Energy gap
- Cd0.2945Hg0.7055Te: 0.22 eV
- ZnGa2Te4: 1.35 eV
- In4Te3: 0.48 eV
- Sc6NiTe2: 0 eV
- ZnSe0.91Te0.09: 2.42 eV
- Ge2Sb2Te5: 0.5 eV
- Pb0.85Sn0.15Te: 0.11 eV
- PdSbTe: 0 eV
- Cd0.2595Hg0.7405Te: 0.16 eV
- Tl4PbTe3: 0.19 eV